For Rh3Te4, the band gap is zero. Another example is zinc rhodate (ZnRh2O4), with a band gap of 2.2 eV. BiRhO3 is a semiconductor whose band gap is approximately 1.3 eV. Another example is rhodium diarsenide (RhAs2), with a band gap of 1.15 eV.